Tl3AsSe3 exhibits a band gap of 1.3 eV.

Tl4PbTe3 is a narrow-gap material with a band gap of 0.19 eV.

Tl2TeBr6 exhibits a band gap of around 2.06 eV.

Tl2Sn(AsSe3)2 is known to have a band gap of 1.08 eV.